Lu3Ga5O12 possesses a band gap of 5.53 eV. Lu is metallic, so its band gap is 0 eV. What is the band gap of Lu2SO2? It is 4.48 eV. CoLu3 is a metal, with no band gap. The accepted value for the band gap of LaLuO3 is 5.6 eV. For Lu2C3, the band gap is zero.